CeCrB4
Band gap: 0 eV

YCrB4
Band gap: 0.2 eV

AgCrSe2
Band gap: 0.5 eV

CdCr2S4
Band gap: 1.6 eV